Reported measurements

Researchers measured Ca(FeSb3)4 (Im-3, polycrystal) and found that its unit cell is a = 9.159 Å. When Lu0.6Sc0.4FeO3 (P63cm, hexagonal) is measured, the unit cell is a = 5.86 Å, c = 11.7 Å. Researchers measured BaCu2Se2 (Pnma, powder, 295 K) and found that its unit cell is a = 9.575 Å, b = 4.202 Å, c = 10.755 Å. Researchers measured NaCO2 (P21/c, 140 K) and found that its unit cell is 11.71 Å³ per atom. Researchers measured Mg2B2O5 (P21/c) and found that its unit cell is 9.51 Å³ per atom. When BaHClO (Pnma, 295 K) is measured, the unit cell is a = 7.39 Å, b = 4.437 Å, c = 9.139 Å. Researchers measured YbAu2 (I4/mmm) and found that its unit cell is a = 3.63 Å, c = 8.891 Å, 19.53 Å³ per atom. When NaNO2 (Imm2, 120 K) is measured, the unit cell is a = 3.518 Å, b = 5.382 Å, c = 5.535 Å.